Ba2WO5 is characterized by a bandgap of around 3.9 eV.

Take the bandgap of BaGa2SnSe6 to be 1.95 eV.

Ba3Zr2S7 ($E_g$ = 1.28 eV) is a semiconductor.

Ba2Si5N8 is characterized by a bandgap of around 4.43 eV.